Band gap
- GeAs2: 1.06 eV
- UIrGe: 0 eV
- Lu(FeGe)2: 0 eV
- ZnGeGaN3: 3.03 eV